composition, source, value [GPa]
"K2Ca(CO3)2 (R-3m, 298 K): Polyhedral bulk modulus, -V dP/dV, of the KO9 polyhedron under hydrostatic pressure (not biaxial strain) from 0 to about 6 GPa in the R-3m phase at 298 K, by a second-order Birch-Murnaghan fit to the polyhedron's volume. A positive value means that the polyhedron shrinks as pressure rises", measured, 37